The band gap of In0.14Ga0.86Sb is approximately 0.55 eV.

NaSbTe2 is a narrow-gap material whose band gap is 0.47 eV.